What is the band gap of erbium metal (Er)? It has none, as it is a metal.

The valence and conduction bands of RbEr₂AsS₇ are separated by 2.42 eV.

ErNi0.96Sb is characterized by a band gap of 0.1 eV.

CsZnErSe₃ has a 2.63 eV band gap.

NaEr(MoO₄)₂ possesses a band gap of 3.69 eV.

Lu0.5Er0.5VO4 exhibits a band gap of 3.68 eV.

DyMn₂O₅ has a 1.78 eV band gap.

Dysprosium vanadate (DyVO₄) is characterized by a band gap of about 3.72 eV.

For dysprosium (Dy), the band gap is zero.

The band gap of DyOBr is 5.41 eV.